Experimental results

Researchers measured Ba0.999Eu0.001ClI (Pnma, orthorhombic, luminescence excitation spectroscopy with hydrogen-like exciton model) and found that its band gap is 6.3 eV.
Researchers measured Sr2GeSe4 (Ama2, optical) and found that its band gap is 2.0 eV.
Researchers measured BiOBr0.5I0.5 (P4/nmm, tetragonal layered solid solution, UV-visible diffuse reflectance) and found that its band gap is 2.0 eV.
Researchers measured MoSe2 (P63/mmc, monolayer, 2H monolayer, scanning tunneling spectroscopy) and found that its band gap is 2.0 eV.